CaLiAu is a metal, with no bandgap. CuAuSe4 has a 0.52 eV bandgap.